Table 6. Band gap of some solids
Material	$E_g$ (eV)
SnS0.34Se1.66	1.41
CsCdYSe₃	2.54
BaCdGeSe₄	1.77
Ba₂Cr₄GeSe₁₀	0.64
ZnIn₂Se₄	1.82
CsCdGdSe₃	2.6
SnS0.1Se0.9	0.86
Pd₂Se	0
Tl₂CdGeSe₄	1.71
BaGa₂GeSe₆	2.22